LiBO2 is an insulator whose band gap is 7.56 eV.

Re7B3 is a metal (E_g = 0 eV).

What is the band gap of LaPtBN? It has none, as it is a metal.

UB2 is a metal, with no band gap.